formula & method & value [% of Ti replaced by V] \\
\hline
TiSe2 (P-3m1): Approximate share of Ti that must be replaced by V to eliminate the second-order charge-density-wave (superlattice) transition, which lies at 202 K in undoped TiSe2 & experiment & 7 \\